The band-gap energy is 6.89 eV for Ba1.9Eu0.1MgSi2O7, 2.34 eV for Eu2MnGe2S6O, 2.0 eV for RbEuAsS3, 2.26 eV for ZnEuGeS4, 0 eV for EuPd2Sb2 and 2.11 eV for EuAgSeF.